Ba2Si5N8 possesses a band gap of about 4.43 eV.

With a band gap of around 2.5 eV, manganese germanium nitride is a semiconductor.

Aluminum nitride (AlN) possesses a band gap of 6.2 eV.

With a band gap of 1.1 eV, Ca6Sb0.94Bi1.06N2 is a semiconductor.

Sr3SbN possesses a band gap of approximately 1.15 eV.

The band gap of C24H26N2O2S2 (2.74 eV) is narrower than that of AgCNO (4.0 eV).

The accepted value for the band gap of C24H66N6O3Bi3I17 is 1.59 eV.

Another example is BC2N, with a band gap of 2.0 eV.

Zr3N4 (I-43d) is a semiconductor with a band gap of around 1.6 eV.